CePdAl3 has a band gap of 0 eV. It is a metal.

PdPAs is known to have a band gap of around 0.45 eV.